The band gap in Al0.44In0.56P amounts to approximately 2.33 eV. What is the band gap of SrSnP? It has none, as it is a metal. Take the band gap of RbTiPO5 to be 3.35 eV. How wide is the band gap in InAs0.76P0.24? It's about 0.61 eV. Cu6PS5Cl possesses a band gap of 2.22 eV. Silicon diphosphide (SiP2)'s band gap is about 2.0 eV. With a band gap of 8.1 eV, aluminium phosphate (AlPO4) is an insulator. IrOs3 has a band gap of 0 eV. It is a metal. PrOs4As12 is a metal ($E_g$ = 0 eV). W3Os is a metal ($E_g$ = 0 eV).